What is the band gap of EuCu₅? It has none, as it is a metal. K₂Cu₂ThS₄'s band gap is around 2.17 eV.